{"formula": "MgCO3 (R-3c, calcite type)", "source": "lab-measured", "bulk modulus [GPa]": 112}
{"formula": "TaInO4 (P2/c, powder)", "source": "lab-measured", "bulk modulus [GPa]": 179}
{"formula": "Pd (Fm-3m, powder)", "source": "lab-measured", "bulk modulus [GPa]": 190}
{"formula": "Li2C2 (Immm, powder)", "source": "lab-measured", "bulk modulus [GPa]": 39}
{"formula": "Gd (P63/mmc)", "source": "lab-measured", "bulk modulus [GPa]": 38}
{"formula": "La2Zr2O7 (Fd-3m, powder)", "source": "lab-measured", "bulk modulus [GPa]": 168}
{"formula": "CaIrO3 (Cmcm)", "source": "lab-measured", "bulk modulus [GPa]": 181}
{"formula": "BaWO4 (I41/a, powder, scheelite)", "source": "lab-measured", "bulk modulus [GPa]": 57}
{"formula": "EuAgSb (P63/mmc, ceramic, hexagonal, Ag site fully occupied)", "source": "lab-measured", "bulk modulus [GPa]": 48.9}
{"formula": "ZnTe (F-43m)", "source": "lab-measured", "bulk modulus [GPa]": 51}
{"formula": "Eu2O3 (Ia-3, powder, cubic C-type)", "source": "lab-measured", "bulk modulus [GPa]": 145}
{"formula": "PbGa6Te10 (P3221, ceramic, filled beta-Mn type, SnAl6Te10 type, 298 K)", "source": "lab-measured", "bulk modulus [GPa]": 20.6}
{"formula": "Zn0.97Al0.03O (P63mc, doped, wurtzite (B4), 300 K)", "source": "lab-measured", "bulk modulus [GPa]": 146}
{"formula": "ScHO2 (Pnma, powder)", "source": "lab-measured", "bulk modulus [GPa]": 101}
{"formula": "Ta0.096W0.904 (Im-3m, 298 K)", "source": "lab-measured", "bulk modulus [GPa]": 297.7}
{"formula": "CaTiO3 (Pnma)", "source": "lab-measured", "bulk modulus [GPa]": 171}
{"formula": "FeHO2 (Pmn21)", "source": "lab-measured", "bulk modulus [GPa]": 135}
{"formula": "Mn2GeO4 (Pnma, powder, olivine, 300 K)", "source": "lab-measured", "bulk modulus [GPa]": 123}
{"formula": "Pt (Fm-3m, 300 K)", "source": "lab-measured", "bulk modulus [GPa]": 274.1}
{"formula": "Nb2AlC (P63/mmc)", "source": "lab-measured", "bulk modulus [GPa]": 209}
{"formula": "FeHO2 (Pnma)", "source": "lab-measured", "bulk modulus [GPa]": 111}
{"formula": "Ta5N6 (P63/mcm, powder)", "source": "lab-measured", "bulk modulus [GPa]": 287}
{"formula": "Zn0.86Be0.14Te (F-43m, zincblende)", "source": "lab-measured", "bulk modulus [GPa]": 52.85}
{"formula": "PuO2 (Fm-3m)", "source": "lab-measured", "bulk modulus [GPa]": 178}
{"formula": "Na2IrO3 (C2/m)", "source": "lab-measured", "bulk modulus [GPa]": 89.9}
{"formula": "TiCo (Pm-3m)", "source": "lab-measured", "bulk modulus [GPa]": 154}
{"formula": "Te (P3121, trigonal chain structure)", "source": "lab-measured", "bulk modulus [GPa]": 19.4}
{"formula": "LuB12 (Fm-3m)", "source": "lab-measured", "bulk modulus [GPa]": 224.9}
{"formula": "Al2Si2H4O9 (P1, powder)", "source": "lab-measured", "bulk modulus [GPa]": 66.39}
{"formula": "Zn3V2O8 (Cmce, powder, orthorhombic ambient phase, 300 K)", "source": "lab-measured", "bulk modulus [GPa]": 120}
{"formula": "MgCr2O4 (Fd-3m, powder)", "source": "lab-measured", "bulk modulus [GPa]": 198.2}
{"formula": "B4C (R-3m, polycrystal, 295 K)", "source": "lab-measured", "bulk modulus [GPa]": 241}